Energy gap
- KNb3O8: 3.7 eV
- WO3: 2.7 eV
- NdFeO3: 2.06 eV
- Cu2WO4: 1.97 eV
- Ba2ScSbO6: 4.2 eV
- Cu2PHO5: 3.2 eV
- K2SrTa2O7: 3.8 eV
- Ba2B5O9Cl: 6.56 eV
- GaInO3: 3.3 eV
- Ba2ZnTeO6: 3.52 eV